For EuTe, E_g = 2.0 eV.

The bandgap in EuCdGeS4 amounts to 2.5 eV.

Eu2CuO4 (E_g = 1.7 eV) is a semiconductor.

For Eu(MgBi)2, the bandgap is 0.3 eV.

KEuGeS4 and Ba0.999Eu0.001ClI have bandgaps of 1.71 and 6.26 eV, respectively.